Na2HC3N3O3
Band gap: 5.06 eV

Mg3N2
Band gap: 2.8 eV